Bandgap
- Cu3PSe4: 1.35 eV
- W3P: 0 eV